CoTeO₄
Forbidden gap: 2.42 eV

Co0.6Zn0.4Fe2O4
Forbidden gap: 1.32 eV

CoBi
Forbidden gap: 0 eV

Co₂O₃
Forbidden gap: 1.8 eV

CeCo₉Si₄
Forbidden gap: 0 eV

Co₉S₈
Forbidden gap: 0 eV